PbSe is a narrow-gap material with a band gap of 0.27 eV. With a band gap of about 2.46 eV, K₄GeSe₄ is a semiconductor. The conduction band of RbHfCuSe₃ lies about 1.2 eV above its valence band. Another example is Ag₃AuSe₂, with a band gap of approximately 0.9 eV. For HfSe₃, E_g = 1.02 eV. The band gap in Tl₆SeI₄ amounts to about 1.86 eV. The accepted value for the band gap of Cu2ZnSnS1.84Se2.16 is around 1.27 eV. BaZnSnSe₄ is a semiconductor with a band gap of 1.88 eV. E_g(GeS0.15Se0.85) = 1.21 eV. For Cu₂Se, the band gap is about 1.2 eV.